Sr3Sc2Cu2Se2O5
Band gap: 2.9 eV

K2SrTa2O7
Band gap: 3.8 eV

Sr3AlSb3
Band gap: 0.7 eV

SrSi2O2N2
Band gap: 5.88 eV

SrNb2V2O11
Band gap: 2.01 eV

Ba1.25Sr0.75ZnWO6
Band gap: 3.34 eV